BaZnGeSe4 is a semiconductor with a band gap of around 2.46 eV. What is the band gap of Sr2ZnCu2(SeO)2? It is around 2.16 eV.